| formula | unit cell, experimental |
|---|---|
| NaBeB3O6 (Pna21, 293 K) | a = 9.15 Å, b = 11.93 Å, c = 4.37 Å, 10.9 Å³ per atom |
| LaNi4Zn (P6/mmm) | a = 5.08 Å, c = 4.04 Å |
| H5C3ClO2 (P21/c, 200 K) | 10.6 Å³ per atom |
| Ba4Bi2O (I4/mmm, 298 K) | a = 5.27 Å |
| V5O9 (P-1) | b = 7 Å |
| C7H4 (R3c, 296 K) | a = 16.64 Å, c = 7.72 Å, 9.4 Å³ per atom |
| HfGeS (P4/nmm) | a = 3.61 Å, c = 7.94 Å, 17.2 Å³ per atom |
| Pr7Ni4.96Ge3.04In6 (P6/m) | a = 11.36 Å, c = 4.18 Å |
| CsCl (Pm-3m) | a = 4.12 Å, 35.0 Å³ per atom |
| Ba4Y2Cu6O13 (Pmmm) | a = 3.87 Å, b = 7.66 Å, c = 11.73 Å, 13.9 Å³ per atom |
| VS (P63/mmc) | a = 3.34 Å, c = 5.79 Å, 14.0 Å³ per atom |
| Sb4H2SO10 (Pca21) | a = 5.76 Å, b = 11.25 Å, c = 14.86 Å, 14.2 Å³ per atom |
| Mn1.1Fe0.9P0.5As0.42Ge0.08 (P-62m, hexagonal Fe2P-type, 298 K) | a = 6.21 Å, c = 3.43 Å |
| Nb0.936Sc0.06Al3.004 (I4/mmm) | a = 3.84 Å, c = 8.62 Å |
| CoC4O8N6H16I (P-1, 180 K) | 9.7 Å³ per atom |
| NdCoPO (P4/nmm, powder, 295 K) | a = 3.9 Å, c = 8.18 Å |